Table 1. Band gap of some solids
Material	$E_g$ (eV)
Ag5P(S2Cl)2	2.71
Y4S3(Si2O7)	3.6
Ba3Zr2S7	1.28
chromium(III) sulfide (Cr2S3)	0.9
BaHf0.365Zr0.635S3	1.89
lithium gallium sulfide (LiGaS2)	4.15